Gap
- yttrium disilicide (YSi2): 0 eV
- yttrium niobate: 4.4 eV
- strontium yttrium niobate (Sr2YNbO6): 3.9 eV
- MgY2S4: 2.38 eV
- Bi0.5Y0.5VO4: 2.7 eV
- Y6Ge2.5S14: 1.71 eV
- barium yttrium tantalate (Ba2YTaO6): 4.6 eV
- IrSiY: 0 eV
- B12Y: 0 eV
- Ru2Y: 0 eV